Table 8. Forbidden gap of some solids
Material	Eg (eV)
BaBiSe₃	0.9
Bi₂Pt	0
HgBi₂S₄	1.41
KBiFe₂O₅	1.6
Li₃Bi	0.7
BiLa	0